Values from experiment

- TaAl3 (I4/mmm, polycrystal): Amount of Ni that dissolves in the TaAl3 phase, by electron microprobe, in arc-melted Al-25Ta-8Ni and Al-25Ta-10Ni (at.%) where excess Ni forms Ni2Al3 and a ternary phase; the TaAl3 phase is 22 Ta, 77 Al, 1 Ni (at.%) in both, against 23.6 at.% Ta without Ni (as cast, not equilibrated; Ni site not determined): value (measured) 1 at.% Ni